Laboratory data

BaRuO3 (P63/mmc) | lab-measured | magnetic order none
Mn4Pr3Sn4 (Immm, by neutron diffraction, on a powder) | lab-measured | magnetic order antiferromagnetic
Gd2S3 (Pnma, by neutron diffraction, at low temperature) | lab-measured | magnetic order antiferromagnetic
Yb2Sn2O7 (Fd-3m, with moments slightly splayed about a fourfold axis, at 0.052 K, by neutron diffraction, on a powder) | lab-measured | magnetic order ferromagnetic
EuZn2Sb2 (P-3m1, trigonal CaAl2Si2 type) | lab-measured | magnetic order antiferromagnetic
NaNiO2 (C2/m, monoclinic layered, ferro-orbitally ordered) | lab-measured | magnetic order antiferromagnetic
EuCd2As2 (P-3m1, trigonal layered) | lab-measured | magnetic order antiferromagnetic
CaCu3Ru4O12 (Im-3, a Pauli paramagnet, at a low temperature, by nuclear magnetic resonance, on a polycrystal) | lab-measured | magnetic order none
Fe4N (Pm-3m, at 10 K, by magnetometry, on an epitaxial film) | lab-measured | magnetic order ferromagnetic
Mn7O12Pr (C2/m, of the Mn moments, with an incommensurate spin canting, at 1.5 K, by neutron diffraction, on a polycrystal, for Mn) | lab-measured | magnetic order ferrimagnetic
UBi2 (P4/nmm, with k = (0, 0, 0), by neutron diffraction, on a single crystal, at low temperature) | lab-measured | magnetic order antiferromagnetic
Er2BaNiO5 (Immm, powder, orthorhombic Haldane spin-chain structure) | lab-measured | magnetic order antiferromagnetic
FeSiTb (P4/nmm, of the Tb moments, from magnetisation measurements, at low temperature, for Tb) | lab-measured | magnetic order ferromagnetic
U2Pd2In (P4/mbm, at 10 K, by neutron diffraction) | lab-measured | magnetic order antiferromagnetic
ErTi2Ga4 (I4/mmm, of the Er moments, by neutron diffraction, for Er) | lab-measured | magnetic order ferromagnetic
C3Cr2Tb2 (C2/m, of the Tb moments, at 1.8 K, by neutron diffraction, on a powder, for Tb) | lab-measured | magnetic order antiferromagnetic
CuCl2 (C2/m, powder, monoclinic layered, 2 K) | lab-measured | magnetic order antiferromagnetic
Gd2Co17 (R-3m, from the saturation moment) | lab-measured | magnetic order ferrimagnetic
CeCoSi (P4/nmm, powder, tetragonal CeFeSi-type) | lab-measured | magnetic order antiferromagnetic
EuCo2As2 (I4/mmm, ThCr2Si2 type, 5 K) | lab-measured | magnetic order antiferromagnetic
U2RhIn8 (P4/mmm, tetragonal Ho2CoGa8-type) | lab-measured | magnetic order antiferromagnetic
Nd2MgGe2 (P4/mbm, at low temperature) | lab-measured | magnetic order antiferromagnetic
BaNiF4 (Cmc21, with neighbouring moments antiparallel within puckered sheets, at 4.2 K, by neutron diffraction, on a powder) | lab-measured | magnetic order antiferromagnetic
CCr2PrSi2 (P4/mmm, of the Pr moments, with the Cr moments apparently ordered too, down to 2 K, for Pr) | lab-measured | magnetic order ferromagnetic
NdOs4Sb12 (Im-3, filled skutterudite) | lab-measured | magnetic order ferromagnetic
CeSnPt (Pnma, at 2 K, by magnetisation and specific heat, on a single crystal) | lab-measured | magnetic order antiferromagnetic
SrMnO3 (C2221, at 1.5 K, by neutron diffraction, on a powder) | lab-measured | magnetic order antiferromagnetic
GdCo9Si4 (I4/mcm, by magnetisation and heat capacity, at low temperature) | lab-measured | magnetic order ferrimagnetic
Dy2Ge2Mg (P4/mbm, at low temperature) | lab-measured | magnetic order antiferromagnetic
NdMnAsO (P4/nmm, powder, tetragonal ZrCuSiAs type, 2 K) | lab-measured | magnetic order antiferromagnetic
Na2IrO3 (C2/m, monoclinic layered honeycomb, C2/m) | lab-measured | magnetic order antiferromagnetic
CeBRh3 (Pm-3m, down to about 2 K, by magnetic susceptibility, on a polycrystal) | lab-measured | magnetic order none